Table 8. Band gap of some solids
Material	$E_g$ (eV)
scandium(III) iodate	4.52
BaNbO2N	1.7
europium(III) oxide (Eu2O3)	4.3
yttrium manganate	1.28
Bi2W2O9	3.0
STO (SrTiO3)	3.2
YCuOSe	2.58
Bi2Mo0.94W0.06O6	2.56
Lu0.5Tb0.5VO4	3.0
Sr0.93La0.07TiO3	3.15